It takes about 1.4 eV to lift an electron across the band gap of AgGa0.5In0.5Se2.

Another example is Ag1.5Cu1.5PS4, with a band gap of around 2.37 eV.

Another example is Ag3CuS2, with a band gap of approximately 1.05 eV.

For Rb2AgPS4, E_g = 2.6 eV.

What is the band gap of Pd3Ag2S? It has none, as it is a metal.

CsZnAgS2 possesses a band gap of 2.12 eV.